compound	linear thermal expansion coefficient (measured) [10⁻⁶/K]
B (R-3m, powder, 298 to 1280 K)	6.1
Sm2CuO4 (I4/mmm, powder, along c, 298 to 1123 K)	15.9
Y3Al5O12 (Ia-3d, 295 K)	6.1
Al2TiO5 (Cmcm, pseudobrookite, (Cmcm setting, along b, 295 to 873 K)	9.8
In2S3 (I41/amd, powder, tetragonal beta, ordered-vacancy defect spinel, in the basal plane, 309 to 704 K)	11.7
Si2N2O (Cmc21, polycrystal, 100% dense, 293 to 473 K)	2.86